Take the gap of SnS1.4Se0.6 to be 1.65 eV. For Li2MnSnSe4, E_g = 2.03 eV. The gap of CdSnO3 is about 3.0 eV. With a gap of 0.7 eV, Si0.046Ge0.945Sn0.009 is a semiconductor.